LiNbO3 (R3c): Hexagonal lattice constant c of LiNbO3 grown from a congruent melt with 0.0034 wt% B in the charge (only 8-9e-5 wt% B enters the crystal); smaller than the 13.8631 A of undoped congruent LiNbO3, which the authors ascribe to a higher Li/Nb ratio, not to B on Li sites | experimental | value 13.859 A
Pt (Fm-3m): Cubic lattice constant of fcc Pt compressed to 0.95 GPa (ruby scale, helium medium) at room temperature, down from 3.92268 A at ambient pressure | experimental | value 3.9188 A